NaF has a band gap of approximately 11.5 eV.

CF0.5 is a semiconductor whose band gap is 2.2 eV.

AgF₂ is a semiconductor. Its band gap is around 2.2 eV.

For EuPt₄Ge₁₂, the band gap is zero.

The valence and conduction bands of EuCdGeS₄ are separated by around 2.5 eV.

For Eu(ZnAs)₂, Eg = 1.12 eV.

Eu₂ZnGe₂S₆O (Eg = 2.35 eV) is a semiconductor.

Eu₃In₂P₄ is known to have a band gap of around 0.5 eV.

The band gap of Lu₂EuSe₄ is about 1.7 eV.

EuFBiS₂ has no band gap: it is a metal.